The valence and conduction bands of BaFe₂S₃ are separated by 0.16 eV. It takes 2.58 eV to lift an electron across the band gap of erbium(III) sulfide (Er₂S₃). CuPb₁₃Sb₇S₂₄ is a semiconductor with a band gap of approximately 1.44 eV. How wide is the band gap in NaIn₅S₈? It's about 2.4 eV. CZSiS (Cu₂ZnSiS₄) is a wide-gap material whose band gap is approximately 3.04 eV. The band gap in MgY₆Si₂S₁₄ amounts to around 2.26 eV.